Bandgap
- Cd(SbO3)2: 3.48 eV
- CdCl2: 6.4 eV